For KSnSb, the band gap is approximately 0.54 eV.

The band gap of Bi0.6Sb1.4Te3 is 0.18 eV.

What is the band gap of Sb1.97Cr0.03Te3? It is around 0.17 eV.

Another example is NaSb, with a band gap of around 0.82 eV.